| Compound | E_g (eV) |
|---|---|
| CuTe2I | 1.2 |
| NiTe2 | 0 |
| PtTe | 0 |
| Pd1.25Te2 | 0 |